BaLa4Ti4O15 is a wide-gap material whose energy gap is 3.85 eV.

How wide is the energy gap in SrTiO3? It's about 3.2 eV.

Pb2Ti4O9F2 is a semiconductor whose energy gap is about 3.0 eV.

YTiO3 has a 1.0 eV energy gap.

K2Ti6O13 possesses an energy gap of 3.5 eV.

Ti3Sb has an energy gap of 0 eV. It is a metal.